Values from experiment

composition	unit cell (experimental)
CdC2O2N8H4 (P-1, 153 K)	10.34 Å³ per atom
SmOs4Sb12 (Im-3, filled skutterudite, LaFe4P12-type)	a = 9.309 Å
C11H11Cl2NO5 (P21/c, 180 K)	a = 9.411 Å, b = 8.069 Å, c = 18.103 Å
K2Ta2O3F6 (Pnma)	a = 10.212 Å, b = 5.581 Å, c = 14.499 Å, 15.89 Å³ per atom
Ca9CrP7O28 (R3c, 293 K)	a = 10.327 Å, c = 37.132 Å, 12.70 Å³ per atom
Pu31Rh20 (I4/mcm)	a = 11.076 Å, c = 36.933 Å, 22.21 Å³ per atom
Li2SeO4 (R-3)	a = 13.931 Å, c = 9.304 Å, 12.41 Å³ per atom
GeBi2Te4 (R-3m, powder, 300 K)	a = 4.318 Å, c = 41.217 Å
C26H16O2 (P21/c, 296 K)	a = 17.914 Å, b = 7.661 Å, c = 6.658 Å
Ti0.9Ag0.1 (P63/mmc)	a = 2.95 Å, c = 4.721 Å
Co(IO3)2 (P21, powder)	b = 5.078 Å
BaGdAuSe3 (Cmcm)	a = 4.212 Å, b = 14.036 Å, c = 10.657 Å, 26.25 Å³ per atom